Values from experiment

Pt (Fm-3m, 250 K): Pressure coefficient of the electrical resistance of a platinum wire, (1/R0) dR/dP, at 250 K under hydrostatic gas pressure; negative means the resistance falls under pressure (resistance, not corrected for the wire's change of size) | lab-measured | value -1.85 1e-5 1/MPa